Measurements on KSnAs (P63mc, powder, diffuse reflectance) yield a band gap of 0.65 eV. By experiment, one obtains for TiO2 (I41/amd, nanostructure, UV-vis absorption, 295 K) a band gap of 3.05 eV. Measurements on AgBiI4 (Fd-3m, UV-vis absorption) yield a band gap of 1.72 eV. By experiment, one obtains for Cu7GeSe5I (F-43m, cubic argyrodite, optical transmission, 300 K) a band gap of 1.37 eV. Measurements on AgIn5S8 (Fd-3m, optical absorption edge, 20 K) yield a band gap of 1.9 eV. By experiment, one obtains for In0.3Ga0.7N (P63mc, optical transmission) a band gap of 2.38 eV. By experiment, one obtains for LiNb3O8 (P21/c, powder, diffuse reflectance) a band gap of 3.71 eV. Measurements on PbBiO2Cl (I4/mmm, optical absorption edge) yield a band gap of 2.55 eV. By experiment, one obtains for ZnBi2O6 (P42/mnm, powder, optical band gap) a band gap of 1.7 eV. By experiment, one obtains for Sb2Se2.64S0.36 (Pnma, nanostructure, diffuse reflectance) a band gap of 1.22 eV. Measurements on BiClO (P4/nmm, nanostructure, diffuse reflectance) yield a band gap of 3.54 eV. Measurements on BaSnO3 (Pm-3m, film, optical transmittance) yield a band gap of 3.18 eV. Measurements on Cd0.925Zn0.075S (P63mc, optical absorption, 295 K) yield a band gap of 2.43 eV. Measurements on Cu2ZnSnSe4 (I-4, film, optical transmission and reflection, 4.2 K) yield a band gap of 1.05 eV. By experiment, one obtains for CoSb3 (Im-3, skutterudite, ultraviolet photoemission spectroscopy) a band gap of 0.03 eV. Measurements on MnC2(SN)2 (C2/m, powder, diffuse reflectance) yield a band gap of 4.2 eV. Measurements on Ba3Ta2Se9 (P21/c, powder, monoclinic Ba3TM2Se9 type, UV-vis diffuse reflectance, 298 K) yield a band gap of 1.6 eV. Measurements on CeFe4P12 (Im-3, filled skutterudite, fit to activated behaviour) yield a band gap of 0.13 eV. By experiment, one obtains for Cs2HgGe3S8 (P212121, powder, UV-vis-NIR diffuse reflectance) a band gap of 3.27 eV. By experiment, one obtains for SrNb2O6 (P21/c, powder, UV-vis diffuse reflectance absorption edge) a band gap of 4.18 eV. By experiment, one obtains for In0.995Se0.995B0.01 (P63/mmc, photoluminescence, 12 K) a band gap of 1.33 eV. By experiment, one obtains for Bi2Te3 (R-3m, rhombohedral tetradymite) a band gap of 0.17 eV. By experiment, one obtains for InSb (F-43m, film, Absorption edge from FTIR transmission and reflection at room temperature) a band gap of 0.17 eV. By experiment, one obtains for SnS1.74Se0.26 (P-3m1, optical absorption, 300 K) a band gap of 1.92 eV. By experiment, one obtains for AlAs (F-43m) a band gap of 2.16 eV. By experiment, one obtains for Na2Nb4O11 (C2/c, powder) a band gap of 3.6 eV. By experiment, one obtains for SiSbTe3 (R-3, powder, optical absorption edge) a band gap of 0.6 eV. Measurements on SiC (P63mc, 6H, UV-Vis-NIR transmission) yield a band gap of 3.0 eV. By experiment, one obtains for SrTa2Bi2O9 (Cmc21, at room temperature, by spectroscopic ellipsometry, on a film) a band gap of 4.1 eV. Measurements on BiSeI (Pnma, experimental value quoted from Springer Materials) yield a band gap of 1.3 eV. Measurements on BaZrS3 (Pnma, film, orthorhombic distorted perovskite, photoconductivity spectroscopy) yield a band gap of 1.9 eV. Measurements on GdPdBi (F-43m, polycrystal, thermal activation of resistivity above room temperature) yield a band gap of 0.07 eV.